Table 5. Bandgap of some solids
Material	$E_g$ (eV)
MgTi(NiSb)2	0.22
Ti2InN	0